CuSm3GeS7
Band gap: 2.29 eV

Li4MgGe2S7
Band gap: 4.12 eV

Mg2Ge0.4Si0.6
Band gap: 0.75 eV

Bi12GeO20
Band gap: 3.25 eV

Ge0.914Sn0.086
Band gap: 0.59 eV

Na2GeSe3
Band gap: 2.6 eV